Band gap
- TeO₂: 3.8 eV
- Hg₃Te₂Cl₂: 2.63 eV